KYbSiS4's band gap is 2.34 eV.

Eg(ytterbium orthoniobate) = 4.9 eV.